Gap
- CrTaO4: 2.82 eV
- SrTaO2N: 2.1 eV